Take the band gap of Pb₇Bi₄Se₁₃ to be 0.29 eV. CsPbBr1.8Cl1.2 is characterized by a band gap of 2.53 eV.